| formula | value [1/TPa], lab-measured |
|---|---|
| Si (Fd-3m, 295 K): piezoresistance coefficient π11 (relative change of the resistivity along [100] per unit of tensile stress along [100]; positive means that it rises) of n-type silicon with 9.4e17 donors per cm3, at room temperature | -880 |
| CsPb2Cl5 (I4/mcm): Linear compressibility along a (within the layers), -(1/a) da/dP, in the low-pressure limit, from hydrostatic compression up to about 4.2 GPa; positive means that a shrinks | 10.7 |
| PdSe2 (Pbca, powder): Linear compressibility along the in-plane b axis, -(1/b) db/dP, fitted between 0 and 3.94 GPa of hydrostatic pressure (positive means contraction; uncertainty 0.13 per TPa) | 0.85 |
| Cs4PbCl6 (R-3c): Linear compressibility along the hexagonal a axis, -(1/a)(da/dP), under hydrostatic pressure in the R-3c phase (data from ambient pressure to about 3.4 GPa); positive means a shrinks with pressure | 30.6 |
| AgC4N3 (Ima2, powder): Linear compressibility along b (the layer stacking axis; Ima2, b about 10.2 A), -dln(b)/dp, under hydrostatic pressure from 0 to 0.615 GPa; positive means that b shortens as pressure rises (uncertainty 20) | 66 |
| BaTiO3 (R3m, powder, 175 K): Median linear compressibility -(1/L)dL/dP of the rhombohedral phase along its second principal strain axis, a pseudocubic <110>-type direction, under hydrostatic pressure up to 2.5 GPa at 175 K; positive means contraction (uncertainty 0.18) | 2.37 |
| Si (Fd-3m, 295 K): piezoresistance coefficient π44 (off-diagonal resistivity, as a fraction of the unstressed resistivity, per unit of shear stress in the cube axes, tension being positive) of n-type silicon with 4e16 donors per cm3, at room temperature | -200 |
| AgC4N3 (Ima2, powder): Linear compressibility along c (in the layers; Ima2, c about 6.2 A), -dln(c)/dp, under hydrostatic pressure from 0 to 0.615 GPa; negative means that c lengthens as pressure rises (uncertainty 0.6) | -4 |